compound	Debye temperature (measured) [K]
K2Cr3As3 (P-6m2, ceramic, hexagonal quasi-one-dimensional, calorimetric)	215
YMg2Cu9 (P63/mmc, calorimetric)	320
LuNi2B2C (I4/mmm, elastic, 77 K)	409
BaPdSi3 (I4mm, polycrystal, calorimetric)	344
Mo3Re (Im-3m, calorimetric)	440
ZnAg (Pm-3m, polycrystal, calorimetric)	217.1
Ti2Co (Fd-3m, calorimetric)	392
La2PdGe6 (Cmce, polycrystal, calorimetric)	343
Nb3Sn (Pm-3n, polycrystal, 98.3% dense, calorimetric)	234
Lu (P63/mmc)	183
YbAgCu4 (F-43m, calorimetric)	279
TaSnS2 (P63/mmc, polycrystal, calorimetric)	229
Pt (Fm-3m)	240
CoZr2 (I4/mcm, polycrystal, calorimetric)	260
La(GaRh)2 (P4/nmm, polycrystal, calorimetric)	220
Rh (Fm-3m, from the low-temperature heat capacity, on a sample of 99.98% purity)	478